Consider Eu(CdSb)₂, which has a band gap of 0.52 eV. Eg(MnCd₄Te₅) = 1.72 eV. Cadmium indium sulfide is a semiconductor with a band gap of around 2.28 eV. Consider ZnCd₄Te₅, which has a band gap of 1.64 eV.